How wide is the band gap in Cu2.09Zn1.06Ge0.95Se4? It's around 1.31 eV. For zinc(II) fluoride (ZnF2), the band gap is about 7.0 eV. CuZn is a metal (E_g = 0 eV). The band gap is 3.21 eV in Zn2NCl, against 2.23 eV in Cd0.37Zn0.63Se. Ag2ZnGeS4 exhibits a band gap of approximately 2.5 eV.